What is the band gap of Sc₅Si₃? It has none, as it is a metal.

Another example is rhenium disilicide, with a band gap of 0.13 eV.

YSi₃Ni is a metal (E_g = 0 eV).

The band gap of Co₃Si is 0 eV, as it is metallic.